LaFe0.5Mo0.5O3 has a 2.03 eV band gap. What is the band gap of La? It has none, as it is a metal. LaCoPO has a band gap of 0 eV. It is a metal. The band gap in La₅As₂S₉Cl₃ amounts to 2.87 eV.